The band gap in Sr0.98Ba0.02SnO3 amounts to about 3.97 eV. How wide is the band gap in SrCl2? It's around 7.5 eV. Sr2WO5 has a 4.0 eV band gap. $E_g$(Sr2Ni0.4Zn0.6TeO6) = 3.86 eV. With a band gap of 2.05 eV, SrCdSnS4 is a semiconductor. SrNi2Ge2 has no band gap: it is a metal.